For ScMo₆S₈, the gap is zero. GdMo₆S₈ is a metallic conductor, and has no gap. The accepted value for the gap of Sr₂ZnMoO₆ is approximately 2.7 eV. Mo₆S₃Br₆ has a gap of around 1.64 eV.